Experimental results

TbAs (Fm-3m, powder, for Tb) by measurement -> ordered moment 7.7 μB
USb2 (P4/nmm, at a low temperature, by neutron diffraction, on a single crystal, for U) by measurement -> ordered moment 1.9 μB
NaMnBi (P4/nmm, give or take 0.1, at 16 K, by neutron diffraction, for Mn) by measurement -> ordered moment 4.5 μB
Pr2NiIrO6 (P21/c, powder, monoclinic ordered double perovskite, for Ni, 1.5 K) by measurement -> ordered moment 1.79 μB